Measured properties

compound & method & value [% Gd] \\
\hline
CdO (Fm-3m, film): Gd doping level above which the optical band gap of Gd-doped CdO becomes wider than that of undoped CdO (at light doping it is narrower) & experiment & 2.4 \\